The accepted value for the bandgap of CdTiO₃ is 2.8 eV. The bandgap in CsCdCeSe₃ amounts to 2.4 eV. Another example is CdSe0.4Te0.6, with a bandgap of approximately 1.4 eV. Cd(SbO₃)₂ is known to have a bandgap of approximately 3.48 eV. Eg(Cd₂Ta₂O₇) = 3.35 eV. Ag₅Cd₈ has no bandgap: it is a metal.